Experimental results

Ca3Al2Si3O12 (Ia-3d, cubic garnet) by measurement -> shear modulus 109 GPa
Mn2AlB2 (Cmmm, with 9 to 12 vol% of impurity phases, at 300 K, by resonant ultrasound spectroscopy, on a polycrystal) by measurement -> shear modulus 102 GPa
NiF2 (P42/mnm) by measurement -> shear modulus 45 GPa
ZnS (F-43m, 295 K) by measurement -> shear modulus 32 GPa
Er (P63/mmc) by measurement -> shear modulus 28 GPa
CaMg(SiO3)2 (C2/c, powder) by measurement -> shear modulus 73 GPa
Pb (Fm-3m, 0 K) by measurement -> shear modulus 11 GPa
Cu (Fm-3m) by measurement -> shear modulus 47 GPa